formula & method & unit cell \\
\hline
CrHO2 (R3m, 300 K) & experiment & a = 2.979 Å, c = 13.37 Å, 8.56 Å³ per atom \\
Mg3V2O8 (Cmce, powder, 298 K) & experiment & a = 6.062 Å, b = 11.44 Å, c = 8.315 Å \\
C8H6O6Pb (P-1, 293 K) & experiment & 10.35 Å³ per atom \\
FeH16Ru2C6Cl6O14 (P-1, 100 K) & experiment & 13.11 Å³ per atom \\
C9H8 (C2/c, 296 K) & experiment & 9.17 Å³ per atom \\
Ba10Al3Ge7 (P63/mcm) & experiment & a = 9.749 Å, c = 16.47 Å, 33.89 Å³ per atom \\
TmAu3Al7 (R-3c, 293 K) & experiment & c = 20.922 Å \\
TbCoC2 (Amm2, polycrystal) & experiment & a = 3.575 Å, b = 4.519 Å, c = 6.049 Å \\
NH7WC3O2Cl6 (P21/c, 100 K) & experiment & 15.40 Å³ per atom \\
Fe1.25Mn0.75CrAl (Fm-3m) & experiment & a = 5.804 Å \\
CHON2 (P21/c, 173 K) & experiment & 10.72 Å³ per atom \\
Ca2AlFeAsO3 (P4/nmm, powder, 295 K) & experiment & a = 3.713 Å, c = 15.403 Å \\
BeH2O2 (P212121) & experiment & a = 4.534 Å, b = 4.625 Å, c = 7.038 Å, 7.38 Å³ per atom \\
C10H10ClNO2 (P-1, 100 K) & experiment & 10.02 Å³ per atom \\
HfH2 (I4/mmm) & experiment & a = 3.461 Å, c = 4.395 Å, 8.77 Å³ per atom \\
GdVO4 (I41/amd, powder, tetragonal zircon) & experiment & a = 7.213 Å, c = 6.356 Å \\
Cu2CdSnS4 (I-42m, powder) & experiment & a = 5.593 Å, c = 10.844 Å \\
LaGaO3 (R-3c) & experiment & a = 5.543 Å, c = 13.433 Å, 11.91 Å³ per atom \\
BaIrF6 (R-3, 293 K) & experiment & a = 7.396 Å, c = 7.283 Å, 14.38 Å³ per atom \\
SrH2 (Pnma, 293 K) & experiment & a = 6.361 Å, b = 3.857 Å, c = 7.303 Å, 14.93 Å³ per atom \\
Bi1.25Sb0.75Te1.3Se1.7 (R-3m) & experiment & a = 4.2 Å, c = 29.58 Å \\
La1.77Y0.23Ni6.41Mn0.33Al0.26 (P63/mmc, hexagonal Ce2Ni7-type) & experiment & a = 5.074 Å, c = 24.643 Å \\
Cs6Ho21Te34Cl (C2/m, 293 K) & experiment & 36.34 Å³ per atom \\
BaGaF5 (P212121) & experiment & a = 4.978 Å, b = 5.66 Å, c = 13.93 Å, 14.02 Å³ per atom \\
Cu4NiSi2S7 (C2) & experiment & c = 8.165 Å \\
As (R-3m, monolayer, buckled honeycomb monolayer) & experiment & a = 3.61 Å \\
CePdCd (P-62m) & experiment & a = 7.681 Å \\
C7N2Cl2F3 (P-1, 100 K) & experiment & 13.59 Å³ per atom \\
AgNO2 (Imm2) & experiment & a = 3.505 Å, b = 6.14 Å, c = 5.16 Å, 13.88 Å³ per atom \\
Ni3Sn (Fm-3m) & experiment & a = 5.98 Å, 13.37 Å³ per atom \\
KCl0.5Br0.5 (Fm-3m) & experiment & a = 6.447 Å \\
BaTb2Te4 (Pnma, 153 K) & experiment & a = 13.661 Å, b = 4.461 Å, c = 16.182 Å \\